- SrTiO3 (Pm-3m, cubic perovskite, 300 K): highest zone-centre phonon (measured) 544 cm⁻¹
- Na5Nd(WO4)4 (I41/a, powder): highest zone-centre phonon (measured) 935 cm⁻¹